The accepted value for the energy gap of EuCu2SiS4 is around 2.36 eV.

Silicon diphosphide possesses an energy gap of about 2.0 eV.

Mg2Ge0.4Si0.6 exhibits an energy gap of 0.75 eV.

LaCo9Si4 has an energy gap of 0 eV. It is a metal.